Cu (Fm-3m, give or take 5, for Cu) was studied experimentally, and its positron lifetime in a vacancy equals 180 ps.